{"formula": "FeGe (P6/mmm, at 80 K, by high-pressure x-ray diffraction, on a single crystal)", "source": "experimental", "pressure derivative of the bulk modulus": 4.7}
{"formula": "BaFe2As2 (I4/mmm, at 300 K, by high-pressure x-ray diffraction, on a powder)", "source": "experimental", "pressure derivative of the bulk modulus": 3.9}
{"formula": "CeIn7Pt2 (I4/mmm, at 293 K, by x-ray diffraction under pressure, on a powder)", "source": "experimental", "pressure derivative of the bulk modulus": 5.8}
{"formula": "P (Cmce, at room temperature, by X-ray diffraction under pressure, on a powder)", "source": "experimental", "pressure derivative of the bulk modulus": 5.7}
{"formula": "Rh (Fm-3m, fitted with a bulk modulus of 251 GPa, at room temperature, by x-ray diffraction under pressure, on a powder)", "source": "experimental", "pressure derivative of the bulk modulus": 5.7}
{"formula": "ThGeO4 (I41/a, at room temperature, by x-ray diffraction under pressure, on a powder)", "source": "experimental", "pressure derivative of the bulk modulus": 4.7}
{"formula": "CuMnO2 (C2/m, give or take 0.5, by x-ray diffraction under pressure, on a powder)", "source": "experimental", "pressure derivative of the bulk modulus": 3.3}
{"formula": "ZrSiS (P4/nmm, fitted up to 30 GPa, across changes of structure, by x-ray diffraction under pressure)", "source": "experimental", "pressure derivative of the bulk modulus": 5.1}
{"formula": "As2S3 (P21/c, at room temperature, by x-ray diffraction under pressure, on a powder)", "source": "experimental", "pressure derivative of the bulk modulus": 8.9}